Researchers measured La3CoGaS7 (P63, 173 K) and found that its unit cell is a = 10.17 Å, c = 6.01 Å.
Researchers measured LiSn4Ir (I4/mcm) and found that its unit cell is a = 6.57 Å, c = 11.3 Å.
Researchers measured NaEuH3C2P2O7 (P21/c, 150 K) and found that its unit cell is 12.0 Å³ per atom.
Researchers measured Ho2Ge2O7 (P41212, powder, tetragonal) and found that its unit cell is a = 6.8 Å, c = 12.37 Å.
Researchers measured TiPt (Pmma, powder) and found that its unit cell is b = 2.73 Å.
Researchers measured Ti3Al0.8Sn0.2C2 (P63/mmc) and found that its unit cell is a = 3.08 Å, c = 18.62 Å.
When Sn0.975Pd1.986Au0.039 (Pnma) is measured, the unit cell is a = 5.63 Å, b = 4.31 Å, c = 8.1 Å.
Researchers measured RbFe2Te3 (Cmcm) and found that its unit cell is a = 10.13 Å, b = 12.49 Å, c = 5.92 Å.
When Er2Ge2O7 (P41212, powder) is measured, the unit cell is a = 6.79 Å.
When YTaO4 (P2/c) is measured, the unit cell is a = 5.11 Å, c = 5.29 Å.
Researchers measured Hg2IO (C2/c) and found that its unit cell is a = 17.6 Å, b = 6.98 Å, c = 6.7 Å.
When CeB2Ir2C (I4/mmm) is measured, the unit cell is a = 3.85 Å, c = 10.36 Å, 12.8 Å³ per atom.
Researchers measured NaMoPO6 (P21/c) and found that its unit cell is 12.8 Å³ per atom.
Researchers measured Ba3Fe2TeO9 (P63/mmc, 6-layer polytype, 300 K) and found that its unit cell is a = 5.77 Å, c = 14.2 Å.
When Tl2Te (C2/c, 293 K) is measured, the unit cell is 32.7 Å³ per atom.
Researchers measured LiH3C3N3O3Cl (R3m, powder) and found that its unit cell is a = 7.71 Å, c = 9.45 Å.
Researchers measured BaPdAs2 (Cmcm) and found that its unit cell is a = 4.68 Å, b = 17.33 Å, c = 4.57 Å.
Researchers measured La2Ru3Ge5 (Ibam) and found that its unit cell is a = 10 Å, b = 12.51 Å, c = 5.92 Å.
When Ni2Te3O8 (C2/c, powder) is measured, the unit cell is c = 11.5 Å.
When U0.9Lu0.1O2 (Fm-3m) is measured, the unit cell is a = 5.44 Å.
When YNi2B2C (I4/mmm) is measured, the unit cell is a = 3.53 Å.
When Cs2Au2Se3 (C2/c) is measured, the unit cell is a = 9.77 Å, b = 13.44 Å, c = 7.18 Å.
Researchers measured LiMg3FeO5 (Fm-3m) and found that its unit cell is a = 4.2 Å.
When LiBeH4NF4 (Pca21) is measured, the unit cell is a = 9.02 Å, b = 5.29 Å, c = 8.62 Å, 9.3 Å³ per atom.